In2Au has a forbidden gap of 0 eV. It is a metal.

What is the forbidden gap of AuTl2? It has none, as it is a metal.

Zr3Au is metallic, so its forbidden gap is 0 eV.

AuMn is metallic, so its forbidden gap is 0 eV.

How wide is the forbidden gap in Rb2Au2I6? It's about 1.11 eV.

For UAu2In, the forbidden gap is zero.